Cu2BaSnSeS3 (Eg = 1.8 eV) is a semiconductor.

For La3Ir4Sn13, the bandgap is zero.

For CsInSnS4, Eg = 2.92 eV.

The conduction band of Sn2P2Se6 lies 1.73 eV above its valence band.

HfNi2Sn is a metal, with no bandgap.

How wide is the bandgap in BaHgSnSe4? It's about 1.98 eV.

The conduction band of Si0.046Ge0.945Sn0.009 lies approximately 0.7 eV above its valence band.

SnMo6S8 has no bandgap: it is a metal.

What is the bandgap of Ti0.99Sn0.01O2? It is approximately 3.32 eV.

For Sn4Ir, the bandgap is zero.